The bandgap of Li2B4O7 (10.1 eV) is narrower than that of LiSrAlF6 (10.4 eV). LiI has a 6.1 eV bandgap. For Li3Sb (hexagonal), $E_g$ = 1.0 eV. Li4P2S6 is a wide-gap material whose bandgap is 3.74 eV. The bandgap in LiNb0.25Ta0.75O3 amounts to approximately 4.18 eV.